The band gap of La7Pd3 is 0 eV, as it is metallic. What is the band gap of LaSi10? It has none, as it is a metal. For LaCl3, $E_g$ = 7.0 eV. LaGe is a metallic conductor, and has no band gap. LaPd2Si2 has a band gap of 0 eV. It is a metal. LaBS3 has a band gap of 3.18 eV.